The conduction band of BiMn2O5 lies around 1.2 eV above its valence band. The band gap in BaAl2B2O7 amounts to around 6.19 eV. Eg(Ba0.6Sr0.4TiO3) = 3.1 eV. How wide is the band gap in NaLa(WO4)2? It's 4.07 eV.